Table 1. Band gap of some solids
Material	Eg (eV)
BaNbO2N	1.7
La5Cu6.33O4S7	2.0
dysprosia	5.0
LiLu(MoO4)2	3.58
C4H10N2O4	5.1
calcium metastannate	4.4